| Crystal | E_g (eV) |
|---|---|
| Mg₃(VO₄)₂ | 3.85 |
| MgTi(NiSb)₂ | 0.22 |
| Mg3Sb1.2Bi0.8 | 0.24 |
| MgSe | 4.05 |